Band-gap energy
- CuGaSnSe4: 1.42 eV
- CuTeI: 1.4 eV
- CuInSnSe4: 0.71 eV
- copper manganese tin sulfide: 1.59 eV
- CuBS2: 3.61 eV
- K2Cu2Sn2Se6: 1.04 eV
- cuprous iodide: 3.0 eV
- Cu0.88Ag0.1InTe2: 0.96 eV
- copper(II) tantalate: 2.4 eV
- CuTlTe2: 0.9 eV